E_g(Tl₂Sn₂S₅) = 1.17 eV. It takes 1.81 eV to lift an electron across the bandgap of TlBiP₂S₆. The accepted value for the bandgap of RuS1.95 is 1.36 eV. The valence and conduction bands of CsYbZnS₃ are separated by about 2.61 eV. Bi₂Te₂S has a 0.22 eV bandgap. With a bandgap of about 1.72 eV, silver antimony sulfide is a semiconductor.